The bandgap of CaIr2 is 0 eV, as it is metallic.

Take the bandgap of Ca3SiO to be 0.87 eV.